Experimental results

Task: give the experimental result for HoSeO3F (P21/c).
Answer: unit cell a = 6.578 Å, b = 6.887 Å, c = 7.183 Å

Q: What unit cell has been measured for Ba17Yb16Zn8Pt4O57 (I4/m)?
A: a = 22.731 Å, c = 5.672 Å, 14.37 Å³ per atom.

Task: give the experimental result for C7H6F2IN (P21/c, 123 K).
Answer: unit cell 12.43 Å³ per atom

Q: What unit cell has been measured for C6H6BO4N (P21/c, 150 K)?
A: 10.21 Å³ per atom.

Task: give the experimental result for Ce3InO (Pm-3m, powder).
Answer: unit cell a = 4.997 Å

Q: What unit cell has been measured for Ta3Br7 (Cmce)?
A: a = 14.063 Å, b = 13.177 Å, c = 11.57 Å, 26.80 Å³ per atom.

Q: What unit cell has been measured for LiZnVF6 (P42/mnm)?
A: c = 9.209 Å.

Q: What unit cell has been measured for Al1.04Fe0.01Cu0.01As0.96O4 (P3121)?
A: a = 5.031 Å, c = 11.226 Å.

Q: What unit cell has been measured for Bi2Te1.857S1.142 (R-3m)?
A: c = 29.654 Å.

Q: What unit cell has been measured for EuGa2Al2 (I4/mmm, tetragonal ordered BaAl4-type, Al on 4d and Ga on 4e, 90 K)?
A: a = 4.33 Å, c = 10.925 Å.

Q: What unit cell has been measured for Ce5Ir4 (Pnma)?
A: a = 7.436 Å, b = 14.776 Å, c = 7.626 Å, 23.27 Å³ per atom.

Q: What unit cell has been measured for LaPd2P2 (I4/mmm)?
A: a = 4.188 Å, c = 9.857 Å.